The valence and conduction bands of PbGd₂Te₄ are separated by around 0.46 eV. For lead magnesium niobate (Pb₃MgNb₂O₉), Eg = 3.41 eV. BaPb₃ is a metallic conductor, and has no band gap. For Pb3.0SBr2.6I1.5, the band gap is 2.33 eV. Lead tetroxide (Pb₃O₄) is a semiconductor whose band gap is 2.14 eV. CsPbBr1.5Cl1.5 (Eg = 2.72 eV) is a semiconductor.